KBe2BO3F2
Energy gap: 8.43 eV

BeAl2O4
Energy gap: 9.0 eV

Be5Ir
Energy gap: 0 eV

ThBe13
Energy gap: 0 eV

Be13Eu
Energy gap: 0 eV

Ta3Be2
Energy gap: 0 eV